Experimental results

## Si2Mo (I4/mmm): Fall of MoSi2's cell volume under pressure up to 41.1 GPa at room temperature, given as the zero-pressure bulk modulus B0 = -V dP/dV of a Birch-Murnaghan fit with B' = 4 (positive: the volume shrinks as pressure rises)
Experimental results
value: 222.1 GPa